Consider sodium metavanadate, which has a band gap of 3.1 eV. The band gap in NaLa(WO4)2 amounts to about 4.07 eV.